| Crystal | Band gap (eV) |
|---|---|
| Bi₂Mo₂O₉ | 3.1 |
| Mo₅Si₃ | 0 |
| TlMo₆S₈ | 0 |
| Sr₂CaMoO₆ | 2.7 |